AuIn₅Te₈ possesses a bandgap of 0.77 eV.

It takes around 0.33 eV to lift an electron across the bandgap of Bi2Te2.1Se0.9.

Another example is Hg0.8Cd0.2Te, with a bandgap of 0.17 eV.

CdSe0.4Te0.6 (Eg = 1.4 eV) is a semiconductor.